W is a metallic conductor, and has no band gap.

WC is a metal, with no band gap.

The accepted value for the band gap of Sr2WO5 is about 4.0 eV.

The band gap of RhW is 0 eV, as it is metallic.